E_g(AgH₃C₄IN) = 2.92 eV.

What is the band gap of CsHgNCl₂O₃? It is 3.1 eV.

With a band gap of 3.21 eV, Zn₂NCl is a wide-gap material.

What is the band gap of V₃AsN? It has none, as it is a metal.